Band gap
- TaAl: 0 eV
- Y₄AlSiNO₈: 4.56 eV